The valence and conduction bands of CuGa0.3Al0.7O2 are separated by about 2.1 eV.

The forbidden gap in Cs2LiVO4 amounts to around 3.7 eV.

Tl2Mn2O7 is a semiconductor. Its forbidden gap is 1.6 eV.

What is the forbidden gap of vanadium(IV) oxide? It is about 0.65 eV.

For cuprous ferrite, Eg = 1.5 eV.

LaBiFe2O6 is characterized by a forbidden gap of 2.17 eV.

The forbidden gap of cerium scandate (CeScO3) (2.91 eV) is narrower than that of LaGaS2O (3.0 eV).

Dicalcium magnesium disilicate is an insulator whose forbidden gap is about 7.0 eV.

Ytterbium orthoniobate is known to have a forbidden gap of approximately 4.9 eV.